Take the forbidden gap of Cu2GeS1.2Se1.8 to be approximately 1.26 eV.

The forbidden gap in CoPS amounts to approximately 0.4 eV.

MnAs3H4S6N has a forbidden gap of 2.08 eV.

K2Hg3Sn2S8 has a 2.4 eV forbidden gap.

Cs2Hg3S4 is known to have a forbidden gap of around 2.81 eV.

PbGa2GeS6 exhibits a forbidden gap of 2.37 eV.